| Material | Band-gap energy (eV) |
|---|---|
| Cu₂PbO₂ | 1.7 |
| CuLa₃GeSe₇ | 2.0 |
| Cu₂ZnSiSe₄ | 2.2 |
| Cu₉Al₄ | 0 |